What is the band gap of Li0.8Zn0.2Ge1.8Ga0.2N3? It is around 3.54 eV. For AgGaGe2Se6, the band gap is about 2.15 eV. For GGG, $E_g$ = 5.7 eV. Li0.2Zn0.8Ge1.2Ga0.8N3 has a band gap of 3.16 eV.